SnS1.76Se0.24 is a semiconductor with a band gap of around 1.95 eV. $E_g$(Cu₂BaSnS₄) = 1.95 eV.